| Material | Energy gap (eV) |
|---|---|
| CrFeAs | 0 |
| Bi2FeCrO6 | 1.5 |
| Cr2Ge2Te6 | 0.6 |
| CrVO4 | 2.6 |
| SrCrO4 | 2.44 |
| PrCrO3 | 3.2 |
| CrSbSe3 | 0.7 |
| Cr3Ge | 0 |
| CuCr2S4 | 0 |
| Cs2MgGe3Se8 | 2.04 |